Values from experiment

TlSb4F13 (I-4, 295 K) | experimental | unit cell a = 9.634 Å, c = 6.59 Å, 16.99 Å³ per atom
ZnF2 (P42/mnm) | experimental | unit cell a = 4.705 Å, c = 3.134 Å, 11.56 Å³ per atom
Na2CrCl4 (P21/c) | experimental | unit cell 22.69 Å³ per atom
BeAl2O4 (Pnma) | experimental | unit cell a = 9.402 Å, b = 5.475 Å, c = 4.426 Å, 8.14 Å³ per atom